## Ru (P63/mmc, 295 K)
Measured results
elastic constant C13: 175 GPa

## AlN (P63mc, film)
Measured results
elastic constant C13: 103 GPa

## Al2O3 (R-3c)
Measured results
elastic constant C13: 115.5 GPa

## U (Cmcm, 300 K)
Measured results
elastic constant C13: 22 GPa